Measured properties

- Ca3Co2O6 (R-3c, with k = (0.5, −0.5, 1), at 10 K, by neutron diffraction, on a powder): magnetic order (measured) antiferromagnetic
- Sr2Cr3As2O3 (P4/mmm, powder, tetragonal layered oxide arsenide, 10 K): magnetic order (measured) antiferromagnetic